Gd0.9Bi0.1FeO3 (Pnma) | experimental | unit cell a = 5.605 Å
Tl3Fe2S4 (Pnma) | experimental | unit cell a = 7.38 Å, b = 10.73 Å, c = 11.14 Å, 24.50 Å³ per atom
H6C5S2O (P21/c, 100 K) | experimental | unit cell 11.41 Å³ per atom
YbIn4Pt (Cmcm) | experimental | unit cell a = 4.445 Å, b = 16.55 Å, c = 7.516 Å, 23.04 Å³ per atom
C8H6BrN3O2 (P-1, 298 K) | experimental | unit cell 11.27 Å³ per atom
MoSe2 (P63/mmc, 2H hexagonal) | experimental | unit cell a = 3.289 Å, c = 12.96 Å
K2MoH6C4O11 (P21, 296 K) | experimental | unit cell 12.15 Å³ per atom
Sb2Te2.4Se0.6 (R-3m, rhombohedral tetradymite, hexagonal setting, 300 K) | experimental | unit cell a = 4.21 Å, c = 30.128 Å
ZnPH7C5N2O3 (P21/c, 293 K) | experimental | unit cell 10.29 Å³ per atom
Lu3InN (Pm-3m) | experimental | unit cell a = 4.671 Å
CaNb2O6 (Pbcn, powder) | experimental | unit cell a = 14.981 Å, b = 5.749 Å, c = 5.224 Å
CaSiGe (R-3m, 6-layer polytype) | experimental | unit cell c = 30.6 Å